The band gap of Ga4SnS7 is 3.1 eV.

For BaCu3GaS4, the band gap is 2.2 eV.